Pr2Ru2O7 has a band gap of about 0.25 eV. PbO2 and CaFe2O4 have band gaps of 1.7 and 1.9 eV, respectively. C4H10N2O4 possesses a band gap of 5.1 eV. The band gap in Lu0.5Nd0.5VO4 amounts to 3.65 eV. For Hg2Ta2O7, E_g = 1.8 eV. Bi2O2NCN is a semiconductor. Its band gap is around 1.8 eV. CuYO2 (E_g = 3.5 eV) is a wide-gap material. Another example is C7H8N2O2, with a band gap of approximately 2.49 eV. E_g(Ti0.993V0.007O2) = 3.18 eV.